Bi₄MoWO₁₂ is a semiconductor whose band gap is around 2.59 eV.

What is the band gap of RbMoO₃(IO₃)? It is 3.1 eV.

AlBMo is a metallic conductor, and has no band gap.

HoMo₆Se₈ is a metallic conductor, and has no band gap.